Another example is lithium gallium nitride, with an energy gap of about 4.15 eV. Take the energy gap of GaInO3 to be approximately 3.3 eV. Mn2CoGa is metallic, so its energy gap is 0 eV. The accepted value for the energy gap of LaMg6Ga6S16 is about 3.0 eV.